Table 2. Band gap of some solids
Material	$E_g$ (eV)
In0.7Ga0.3As	0.58
lithium indate	4.0
Tl2InGaTe4	0.88
indium orthoborate	5.3
Al0.44In0.56P	2.33
AgIn5Te8 (alloy)	0.99